Bi1.1Sb0.9Te2S
Band gap: 0.36 eV

Cs2SnCl2.68Br3.32
Band gap: 3.55 eV

CLYB (Cs2LiYBr6)
Band gap: 5.7 eV

RbPb2Br5
Band gap: 3.51 eV

Cs3Bi2Br4.48Cl4.52
Band gap: 2.78 eV

cesium tribromocuprate(II)
Band gap: 1.8 eV

lanthanum oxide bromide
Band gap: 5.35 eV

Rb3Sb2Br9
Band gap: 2.48 eV

Zn2NBr
Band gap: 3.28 eV

AsSBr
Band gap: 2.5 eV